BaV₂SeO₈ is known to have an energy gap of 2.13 eV. BaCsFe₄As₄ has an energy gap of 0 eV. It is a metal. BaSn(PO₄)₂ possesses an energy gap of about 3.65 eV. With an energy gap of 1.95 eV, BaGa₂SnSe₆ is a semiconductor. Cr₃B₄ is a metal, with no energy gap. Consider Zn₄B₆O₁₂Se, which has an energy gap of 4.42 eV. The energy gap of iron tetraboride is 0 eV, as it is metallic. B4.3C has an energy gap of 2.09 eV. Consider B₁₂As₂, which has an energy gap of 3.47 eV. $E_g$(YAB (YAl₃(BO₃)₄)) = 7.5 eV.